Reported measurements

According to lab measurements, CePO4 (P21/c, powder) has a unit cell of b = 7.02 Å.

According to lab measurements, Fe3Sb2Br4O4 (Cmce, 293 K) has a unit cell of a = 6.31 Å, b = 12.4 Å, c = 14.53 Å, 21.9 Å³ per atom.

According to lab measurements, C24H16F3I3N2 (Pbcn, 173 K) has a unit cell of a = 5.51 Å, b = 18.59 Å, c = 23.74 Å.

In the laboratory, NiSO4(H2O) (C2/c, monoclinic kieserite type (alpha), C2/c setting, 293 K) shows a unit cell of a = 6.83 Å, b = 7.6 Å, c = 7.46 Å.

According to lab measurements, ThTeSO7 (P21/c, 293 K) has a unit cell of 14.5 Å³ per atom.

According to lab measurements, YbCu5 (P6/mmm) has a unit cell of a = 5 Å, c = 4.12 Å, 14.8 Å³ per atom.

According to lab measurements, KH9O5 (P21/c) has a unit cell of 9.3 Å³ per atom.

In the laboratory, Na3CoC2ClO6 (Fd-3, 123 K) shows a unit cell of a = 14 Å, 13.2 Å³ per atom.

According to lab measurements, AgIn5Se8 (P-42m, tetragonal P-42m, 293 K) has a unit cell of a = 5.77 Å, c = 11.58 Å.

According to lab measurements, TlTbP2Se6 (P21, powder, 293 K) has a unit cell of c = 10.18 Å.

According to lab measurements, Ce3NiGe2 (Pnma) has a unit cell of b = 4.31 Å.

In the laboratory, C5H4 (P21, 143 K) shows a unit cell of 9.7 Å³ per atom.

In the laboratory, CH4O4N6 (P21/c, 173 K) shows a unit cell of 9.8 Å³ per atom.

According to lab measurements, C8H7N3O2 (P-1, 298 K) has a unit cell of 10.1 Å³ per atom.

According to lab measurements, CoC19S2N4ClO4 (P-1) has a unit cell of 16.1 Å³ per atom.

According to lab measurements, NiSb2O4 (P42/mbc) has a unit cell of a = 8.37 Å, c = 5.91 Å, 14.8 Å³ per atom.